Cr₃Rh is a metal, with no band gap. LaCrSb₃ has no band gap: it is a metal. The band gap in CoCr₂O₄ amounts to around 2.5 eV. The band gap of Bi₂FeCrO₆ is about 1.5 eV.